E_g(SrLa₂Ti₃O₁₀) = 3.14 eV. The valence and conduction bands of Sr2Ti0.6Mn0.4O4 are separated by about 1.8 eV. For Bi₂Ti₄O₁₁, E_g = 3.24 eV. TiOF₂ is characterized by a forbidden gap of around 2.97 eV.